Going from BaCu2S2 to BaBiClO2, the band gap rises from 2.3 eV to 3.71 eV.

The accepted value for the band gap of Ba3Si6O12N2 is 5.25 eV.

BaZnSnSe4 is a semiconductor with a band gap of 1.88 eV.